Some typical values of the bandgap are 2.01 eV for Ca5As2(NH)2, 2.3 eV for CaSnN2, 2.65 eV for Zn0.51Ga0.49N0.49O0.51, 3.21 eV for Zn2NCl, 3.14 eV for NaNO2 and 3.3 eV for LiMgN.